Cd0.89Mn0.11Te has a wider bandgap (1.75 eV) than Cd(InTe2)2 (1.15 eV).